Lu₂O₂Bi is a metallic conductor, and has no energy gap.

Lu₂O₃ is an insulator. Its energy gap is 5.5 eV.

Lu₂CoGa₈ is a metal ($E_g$ = 0 eV).

LuRu₂ is metallic, so its energy gap is 0 eV.